Table 7. Band gap of some solids
Material	$E_g$ (eV)
CsInTe₂	2.16
Zn₃Pb₃TeV₂O₁₄	3.68
Bi₃Te	0
NdCuTeO	2.26
GaTe0.65Se0.35	1.8
dialuminum tritelluride (Al₂Te₃)	2.5